Experimental results

## C3H6ON4 (P21/c, 292 K)
Lab-measured results
unit cell: 9.5 Å³ per atom